For Dy2O3, the band gap is about 5.0 eV. It takes 3.1 eV to lift an electron across the band gap of ZnDy2S4. The band gap in CsZnDyTe3 amounts to 2.12 eV. Dy4O4Se3 is a semiconductor. Its band gap is 1.32 eV. DyBi has a band gap of 0 eV. It is a metal. Dy is a metal (E_g = 0 eV). It takes approximately 1.7 eV to lift an electron across the band gap of Cu2PbO2. The band gap of U3Cu3Sn4 is 0 eV, as it is metallic. Sr2ScO3CuSe is a semiconductor with a band gap of approximately 2.95 eV. Another example is CuInTe2, with a band gap of 0.95 eV.